Laboratory data

Q: What unit cell has been measured for LiH4C2O4 (P-1, 120 K)?
A: 8.76 Å³ per atom.

Task: give the experimental result for Rb3ScCl6 (Fm-3m, 293 K).
Answer: unit cell a = 10.687 Å, 30.52 Å³ per atom

Q: What unit cell has been measured for Zr2.86N3.52O0.48 (I-43d)?
A: a = 6.755 Å.

Q: What unit cell has been measured for Ba0.68Sr0.32TiO3 (P4mm, 295 K)?
A: a = 3.969 Å, c = 3.979 Å.